Ba2CoO2Ag2Se2 possesses a band gap of 1.49 eV.

Ag2PbGeS4 is a semiconductor with a band gap of 1.68 eV.

Ag2ZnGeS4 has a band gap of 2.5 eV.

With a band gap of 0.76 eV, Ag6Ge10P12 is a semiconductor.